CeAlPd is metallic, so its band gap is 0 eV.

The band gap of cerium trialuminide (CeAl3) is 0 eV, as it is metallic.